Cs₆Sn₂Se₄(PSe₅)₂'s bandgap is approximately 2.09 eV.

With a bandgap of approximately 0.11 eV, Pb0.83Sn0.17Se is a narrow-gap material.

It takes 1.5 eV to lift an electron across the bandgap of BiSeBr.

Se (hexagonal) is a semiconductor with a bandgap of approximately 1.8 eV.